Reported measurements

Experiment gives Ni(CN)2 (I41/amd, powder, diffuse reflectance edge (Kubelka-Munk)) a band gap of 2.0 eV.
Experiments find that TiS3 (P21/m, nanostructure, UV-Vis-NIR absorption) has a band gap of 1.11 eV.
Experiments find that CuInSe2 (I-42d, chalcopyrite, quoted experimental gap-composition relation) has a band gap of 1.01 eV.
Experiment gives Al2O3 (R-3c) a band gap of 8.8 eV.
Experiments find that CH3NH3SnI3 (Pm-3m, film, UV-vis absorption) has a band gap of 1.24 eV.
Experiment gives MoO3 (Pnma, film, orthorhombic, UV-VIS transmission) a band gap of 2.97 eV.
Experiment gives In0.39Ga0.61P (F-43m) a band gap of 2.0 eV.
Experiments find that AgCl (Fm-3m, optical absorption, 4.2 K) has a band gap of 3.25 eV.